CeCoSi3 is a metallic conductor, and has no band gap.

SrZnSiSe4's band gap is around 1.93 eV.

Ce3Br(SiS4)2 is a semiconductor whose band gap is 2.82 eV.

EuCo2Si2 is a metal, with no band gap.

For trinickel silicide (Ni3Si), the band gap is zero.

GdPt3Si has no band gap: it is a metal.

KEuSiS4 has a 1.72 eV band gap.

What is the band gap of CaPtSi3? It has none, as it is a metal.

For SmPt3Si, the band gap is zero.

Magnesium metasilicate (MgSiO3) is characterized by a band gap of 8.8 eV.